K₂Zn₃S₄
Band gap: 3.7 eV

KTiAsO₅
Band gap: 3.29 eV

potassium fluorosilicate (K₂SiF₆)
Band gap: 9.6 eV

K₂Cu₂ThS₄
Band gap: 2.17 eV

K₂Au₂SnS₄
Band gap: 2.78 eV

K₂ZnSn₂Se₆
Band gap: 1.71 eV

K₂Cd₂Te₃
Band gap: 1.93 eV

KInSnS₄
Band gap: 2.3 eV

K₇NbAs₄
Band gap: 1.8 eV

potassium chlorate (KClO₃)
Band gap: 8.0 eV